The band gap is 0 eV for Re2Zr, 0.15 eV for ReSi1.75, 0 eV for Mo2Re, 0 eV for ReBe22, 0 eV for V3Re7, 0 eV for Re2Y, 0 eV for V3Re, 0 eV for Re3Si5Y2, 0 eV for Re24Sc5 and 0 eV for C2RhU2.